Consider K2Cd(SeO3)2, which has a gap of about 4.77 eV. Another example is AgCdAsS3, with a gap of 2.2 eV. Cadmium(II) telluride (Eg = 1.48 eV) is a semiconductor. Another example is KCdCO3F, with a gap of about 5.11 eV.